Going from thallous sulfide (Tl2S) to TlHgCl3, the gap rises from 1.2 eV to 2.74 eV.